Table 4. Band-gap energy of some solids
Material	$E_g$ (eV)
LaPd2Ge2	0
Eu2MnGe2S6O	2.34
LiGe2N3	4.16
Cu2HgGeS4	1.6
uranium rhodium germanide	0
CoGeTe	0.6